Tetrapotassium hexaniobate (K4Nb6O17) (Eg = 3.3 eV) is a wide-gap material. The accepted value for the forbidden gap of Ca3Ti2O7 is 3.94 eV.